The valence and conduction bands of iron(II) pyroborate (Fe2B2O5) are separated by around 3.6 eV. Consider K2Fe4O7, which has an energy gap of 1.44 eV.